Take the bandgap of NaBrO3 to be 4.85 eV. The bandgap of BaBrF is around 8.3 eV. The accepted value for the bandgap of Cs2SnBr4.25Cl1.75 is around 3.33 eV. The bandgap of Cs2TiBr2I4 is around 1.04 eV. CsBr exhibits a bandgap of 7.3 eV. How wide is the bandgap in K2TeBr6? It's approximately 2.17 eV. CsSnI2Br is a semiconductor whose bandgap is about 1.4 eV. For Cs2SnCl4.86Br1.14, Eg = 4.03 eV. For Re6S8Br2, Eg = 1.7 eV. InBr is characterized by a bandgap of 2.13 eV.